Experimental results

- InAs (F-43m): electronic permittivity (experimental) 12.37
- Eu(CdAs)2 (P-3m1, in the basal plane, 10 K): electronic permittivity (experimental) 11.8
- BaTiO3 (P4mm, tetragonal perovskite): electronic permittivity (experimental) 5.3
- TlGaS2 (C2/c, in the basal plane, 300 K): electronic permittivity (experimental) 6.35
- Mn2Mo3O8 (P63mc, along c): electronic permittivity (experimental) 4
- CuAlO2 (R-3m, along c): electronic permittivity (experimental) 3.6
- YF3 (Pnma, along c, 295 K): electronic permittivity (experimental) 2.453
- CdCr2S4 (Fd-3m, 295 K): electronic permittivity (experimental) 7.84
- SiO2 (P43212, in the basal plane): electronic permittivity (experimental) 2.211
- CdAs2 (I4122, in the basal plane, 295 K): electronic permittivity (experimental) 11.5
- GaN (P63mc, film, wurtzite, in the basal plane, 300 K): electronic permittivity (experimental) 5.15
- CdCr2S4 (Fd-3m, normal cubic spinel, 300 K): electronic permittivity (experimental) 7
- Ga2O3 (C2/m, beta (monoclinic), along c): electronic permittivity (experimental) 3.562
- Mg0.73Fe0.27O (Fm-3m, rocksalt solid solution, 295 K): electronic permittivity (experimental) 3.65
- EuTiO3 (Pm-3m, ceramic, perovskite, 300 K): electronic permittivity (experimental) 5.88
- Fe2SiO4 (Pnma, along b, 295 K): electronic permittivity (experimental) 3.5